Table 1. Band gap of some solids
Material	$E_g$ (eV)
Pd4Se	0
ThPd2B2C	0
CePdIn	0
BiPd	0
PdCoO2	0
Pb2Pd(SeO3)2Cl2	1.96
palladium diselenide	0.4
Pd3P	0
Te2Pd	0
potassium tetrachloropalladate(II)	1.83